Bandgap
- Cu₆Si₆O₁₈: 3.52 eV
- SrNdCuS₃: 1.94 eV
- BiCuSO: 1.07 eV
- CuAlTe₂: 2.06 eV